| Compound | Gap (eV) |
|---|---|
| CuGa₃Se₅ | 1.82 |
| NaInS1.5Se0.5 | 2.89 |
| ZnCdSe₂ | 2.1 |
| GeSe₂ | 2.5 |